Band gap
- Tl: 0 eV
- CuTlTe2: 0.9 eV
- Tl3AsSe3: 1.3 eV
- TlSe: 0.74 eV
- CsTl0.84Cl3: 2.5 eV
- CdTm2S4: 2.4 eV